CdSe (F-43m, 300 K): LO phonon frequency of zincblende Cd1-xZnxSe at x = 0.89 (252.2 cm-1 in pure ZnSe; it rises with Zn content) | measured | value 247.9 cm-1